Experimental results

[experimental] CuCrS2 (R3m, ceramic, trigonal layered R3m, 300 K): unit cell = a = 3.47 Å, c = 18.632 Å
[experimental] GdN0.924O0.049 (Fm-3m): unit cell = a = 4.978 Å
[experimental] Cu2GeS3 (Cc, polycrystal): unit cell = a = 6.439 Å, b = 11.307 Å, c = 6.42 Å
[experimental] NbSiAs (P4/nmm): unit cell = a = 3.491 Å, c = 7.899 Å, 16.04 Å³ per atom
[experimental] SiC (Cmc21, orthorhombic 6O polytype): unit cell = a = 3.078 Å, b = 5.335 Å, c = 15.122 Å
[experimental] KMgH3 (Pm-3m, powder, 293 K): unit cell = a = 4.028 Å
[experimental] Mg3Si2H4O9 (P31m, 293 K): unit cell = a = 5.326 Å, c = 7.288 Å, 9.95 Å³ per atom
[experimental] Mn7SiO12 (I41/acd): unit cell = a = 9.426 Å, c = 18.696 Å, 10.38 Å³ per atom